Table 7. Band gap of some solids
Material	$E_g$ (eV)
Sr₃Fe₂Cl₂O₅	2.2
Ta₇Fe₃B₈	0
FeSn	0
FeB	0